The valence and conduction bands of Bi2ClIO2 are separated by 1.86 eV.

YbAlO3's bandgap is 5.0 eV.

Take the bandgap of BiOBr0.625I0.375 to be 1.84 eV.

The accepted value for the bandgap of TiOCl is about 1.8 eV.